The accepted value for the band gap of YVO3 is 1.7 eV.

YSi3Ni has no band gap: it is a metal.

YGa2 has no band gap: it is a metal.

Strontium yttrate (SrY2O4) has a band gap of 6.1 eV.